Ca6Sb0.94Bi1.06N2
Band gap: 1.1 eV

ScGa3
Band gap: 0 eV

ScV0.3P0.7O4
Band gap: 3.94 eV

scandium sesquisulfide
Band gap: 2.8 eV